compound, source, value [K/kbar]
"Ag (Fm-3m): Initial slope of the melting temperature of silver with pressure, dTm/dP (positive: the melting point rises, linearly up to about 40 kbar), not corrected for the effect of pressure on the thermocouple emf; uncertainty 0.27 K/kbar", lab-measured, 5.87
"C4H11NO2 (P21/c, powder): Rise per kbar of hydrostatic pressure (0 to 2.5 kbar) in the temperature at which ordered monoclinic 2-amino-2-methyl-1,3-propanediol turns, on heating, into its orientationally disordered bcc plastic phase (352.7 K at ambient pressure); positive means pressure stabilises the ordered crystal", lab-measured, 6.4
"AlNi3 (Pm-3m, polycrystal): Approximate slope of the ferromagnetic Curie temperature with hydrostatic pressure, dTc/dp, between 0.2 and 10 kbar in slightly Ni-rich Ni3Al (negative: Tc falls), in the regions of an inhomogeneous sample with Tc of 87 K; two other regions showed no significant shift", lab-measured, -0.3
"AlSb (F-43m): change of the melting point per unit of pressure, dT/dP (negative: pressure lowers it), from a melting curve followed to some tens of kbar; provisional", lab-measured, -6.9
"TePd (P63/mmc, polycrystal): Approximate slope dTc/dp of the superconducting transition temperature of PdTe (Tc about 4.3 K) under hydrostatic pressure from 0 to 8-9 kbar; negative means Tc falls with pressure", lab-measured, -0.01
"MnBi (P63/mmc): Slope with pressure of the ferromagnet's spin-reorientation temperature (in-plane easy direction below it, c axis above; near 90 K at ambient pressure); positive: the temperature rises on compression", lab-measured, 9.6
"Ni (Fm-3m): Slope of the ferromagnetic Curie temperature of Ni with hydrostatic pressure, dTc/dP, from a linear fit between 25 and 45 kbar (positive: Tc rises on compression; the fit extrapolates to 630.65 K at zero pressure)", lab-measured, 0.193
"MnNiGe (Pnma, polycrystal): Slope with hydrostatic pressure of the temperature of the cycloidal-spiral to simple-spiral antiferromagnetic transition in orthorhombic MnNiGe quenched from 1100 °C (221 K at ambient pressure); positive means that compression raises it", lab-measured, 4.8
Cr (Im-3m): Initial slope dTN/dP of the Neel temperature of Cr (incommensurate spin-density-wave antiferromagnetic order) under hydrostatic pressure; negative means pressure lowers the ordering temperature, lab-measured, -5.1